Measured properties

Ag0.836Sb0.836Cd0.328S2 (C2/c, 295 K) by measurement -> unit cell a = 12.877 Å, c = 13.195 Å
B (R-3m) by measurement -> unit cell a = 4.918 Å, c = 12.581 Å, 7.32 Å³ per atom
La3AsS5Br2 (Cc, monoclinic, Pr3AsS5Cl2 type, 296 K) by measurement -> unit cell a = 22.309 Å, b = 7.139 Å, c = 7.164 Å
Na6ZnSe4 (P63mc, powder, 300 K) by measurement -> unit cell c = 7.154 Å
Cu2CdSnS4 (I-42m, powder) by measurement -> unit cell a = 5.593 Å, c = 10.844 Å
Cs2SnBr1.14Cl4.86 (Fm-3m) by measurement -> unit cell a = 10.47 Å
ErSF (P4/nmm) by measurement -> unit cell a = 3.746 Å, c = 6.813 Å, 15.94 Å³ per atom
Tl2PtCl6 (Fm-3m, powder, 298 K) by measurement -> unit cell a = 9.779 Å